| Crystal | $E_g$ (eV) |
|---|---|
| CuBi2O4 | 1.75 |
| Cs3Bi2I6Br3 | 2.05 |
| Bi6Tl3 | 0 |
| Pd3Bi2Se2 | 0 |